For UAl2Si2, the gap is zero.

The gap of UAl3 is 0 eV, as it is metallic.

What is the gap of U3Au3Sn4? It has none, as it is a metal.

UIr is metallic, so its gap is 0 eV.

The gap of U3Si2 is 0 eV, as it is metallic.

UGe2 has a gap of 0 eV. It is a metal.